Band-gap energy
- Ni₂SnU₂: 0 eV
- barium nickel tungstate: 3.2 eV
- NpOs₂: 0 eV
- NpSn₃: 0 eV
- NpIr₂: 0 eV
- Nb₂Sn₂O₇: 2.3 eV
- Bi₄O₇: 1.82 eV
- BaZnBO₃F: 5.56 eV
- Rh₂O₃ (I): 1.4 eV
- silver bismuthate: 0.87 eV